The band-gap energy is 2.45 eV for Cs3Bi0.8Sb1.2Br9, 1.9 eV for CsSn0.66Ge0.34Br3, 3.51 eV for RbPb2Br5 and 2.47 eV for CsPbBr2.1Cl0.9.